Cesium nonachlorodibismuthate (Cs3Bi2Cl9) has a gap of 3.28 eV. The gap of Cs3Bi2I6Br3 is approximately 2.05 eV.